[lab-measured] MgCl2(H2O)6 (C2/m, at 589 nm, middle principal value): refractive index = 1.505
[lab-measured] HgCl2 (Pnma, at 589 nm, greatest principal value): refractive index = 1.965
[lab-measured] In2O3 (Ia-3, film, at 632.8 nm, cubic): refractive index = 2.03
[lab-measured] CaSiSnO5 (C2/c, at 589 nm, greatest principal value): refractive index = 1.798
[lab-measured] KH2PO4 (I-42d, powder, at 589 nm, in the basal plane): refractive index = 1.511
[lab-measured] Be0.53Zn0.47Se (F-43m): refractive index = 2.3767
[lab-measured] NaBe4SbO7 (P63mc, at 589 nm, along c): refractive index = 1.77
[lab-measured] PbTiO3 (P4mm, film, at 633 nm, 300 K): refractive index = 2.66
[lab-measured] Eu2SiO4 (P21/c, at 589 nm, least principal value, 295 K): refractive index = 1.886
[lab-measured] RbNiCl3 (P63/mmc, at 589 nm, in the basal plane): refractive index = 1.693
[lab-measured] ZnWO4 (P2/c, at 2000 nm, middle principal value): refractive index = 2.1182
[lab-measured] BaFCl (P4/nmm, powder, at 589 nm, in the basal plane): refractive index = 1.66
[lab-measured] Cs2CuCl4 (Pnma, at 589 nm, middle principal value): refractive index = 1.648
[lab-measured] SrCl2H12O6 (P321, powder, at 589 nm, in the basal plane): refractive index = 1.536
[lab-measured] LiTaO3 (R3c, at 600 nm, in the basal plane): refractive index = 2.1834
[lab-measured] Bi12GeO20 (I23): refractive index = 2.55
[lab-measured] CO2 (Pa-3, film, at 670 nm, 70 K): refractive index = 1.398
[lab-measured] Mg0.28Zn0.72O (P63mc, in the basal plane): refractive index = 1.805
[lab-measured] OCS (R3m, film, at 670 nm, 50 K): refractive index = 1.574
[lab-measured] CaF2 (Fm-3m, at 1970.1 nm, 293 K): refractive index = 1.4241
[lab-measured] Na2BH4ClO4 (P4/nmm, at 589 nm, in the basal plane): refractive index = 1.519
[lab-measured] Ga2O3 (R-3c, film, along c): refractive index = 1.938
[lab-measured] PbI2 (P-3m1, film, 1229 nm, at 835.5 nm, in the basal plane): refractive index = 2.719
[lab-measured] ZnWO4 (P2/c, at 600 nm, least principal value): refractive index = 2.1728